- Na0.98Fe0.5Co0.5O2 (R-3m, in the basal plane, 300 K): linear thermal expansion coefficient (experimental) 7.9 10⁻⁶/K
- Ca5P3O12.89H0.89F0.09Cl0.04 (P63/m, along c, 295 to 1173 K): linear thermal expansion coefficient (experimental) 14.2 10⁻⁶/K